Reported measurements

In the laboratory, RbCa2Ta3O10 (P4/mmm) shows a unit cell of a = 3.857 Å, c = 15.044 Å, 13.99 Å³ per atom.

According to lab measurements, Ce (Fm-3m) has a unit cell of a = 5.161 Å.